YGG (Y₃Ga₅O₁₂)
Forbidden gap: 6.6 eV

In0.4Ga1.6HgSe4
Forbidden gap: 1.99 eV

EuGa₂Te₄
Forbidden gap: 1.1 eV

Ga0.6In0.4Sb
Forbidden gap: 0.4 eV

Zn0.5Mg0.5Ga2O4
Forbidden gap: 4.75 eV

Gd₃Sc₂Ga₃O₁₂
Forbidden gap: 6.4 eV